What is the band gap of Al10V? It has none, as it is a metal. How wide is the band gap in CdAl2S4? It's 4.2 eV. Zr2Al is a metal (E_g = 0 eV). AlAu4 is a metallic conductor, and has no band gap. Al0.2Ga1.8O3 is a wide-gap material. Its band gap is approximately 4.79 eV. Mn2Al3 has a band gap of 0 eV. It is a metal. The valence and conduction bands of Si2Al4O4N4 are separated by approximately 5.0 eV. Another example is AlP, with a band gap of 2.45 eV. Ti2AlN is a metallic conductor, and has no band gap. CaAl2S4 possesses a band gap of 4.63 eV.